Li2PdO3 exhibits a bandgap of 2.29 eV.

Rb2LiVO4 is a wide-gap material. Its bandgap is around 3.8 eV.

For Li2ZnSiS4, the bandgap is approximately 3.9 eV.

Li3AlN2 (Eg = 4.4 eV) is a wide-gap material.

Going from Li2CdGeS4 to LiMgN, the bandgap rises from 3.15 eV to 3.3 eV.